Reported measurements

compound, source, electronic permittivity
"AlPO4 (P3221, along c)", measured, 2.35
"GaN (P63mc, film, wurtzite, in the basal plane, 300 K)", measured, 5.01
InAs (F-43m), measured, 12.37
GaAs (F-43m), measured, 10.88
"HfS2 (P-3m1, in the basal plane)", measured, 6.3